CsZnDyTe3 is a semiconductor whose energy gap is about 2.12 eV.

Cs2SnI2Cl2 exhibits an energy gap of about 2.62 eV.

Cs2Sb2Sn3S10 exhibits an energy gap of about 2.34 eV.

CsAl0.33W1.67O6 is a wide-gap material. Its energy gap is 3.5 eV.

Consider Cs2SnAs2Se9, which has an energy gap of 1.45 eV.

What is the energy gap of CsSn0.28Ge0.72Br3? It is 2.3 eV.